Take the forbidden gap of ZnFe₂O₄ to be 1.9 eV. KV₃O₈'s forbidden gap is 1.91 eV. BaNbO₂N possesses a forbidden gap of 1.7 eV. Sr0.98Ba0.02SnO3 is a wide-gap material. Its forbidden gap is around 3.97 eV. For Sr₁₈Ge₉O₅S₃₁, Eg = 3.61 eV. ZrW₂O₈ has a forbidden gap of 4.0 eV.